Another example is GeS, with a band gap of 1.65 eV.

The conduction band of RhAsS lies about 1.2 eV above its valence band.

Ba2As2S4.8Se0.2 is a semiconductor whose band gap is 1.92 eV.

The band gap of YS is 0 eV, as it is metallic.